| Crystal | E_g (eV) |
|---|---|
| Cd₄GeSe₆ | 1.77 |
| Eu(CdSb)₂ | 0.52 |
| Pb0.9Cd0.1I2 | 2.4 |
| CdGa₂S₂Se₂ | 2.67 |